| Crystal | $E_g$ (eV) |
|---|---|
| Cr2B5 | 0 |
| CeCo3B2 | 0 |
| BS | 3.1 |
| Li2Pt3B | 0 |
| MnB | 0 |
| BN (hexagonal) | 5.96 |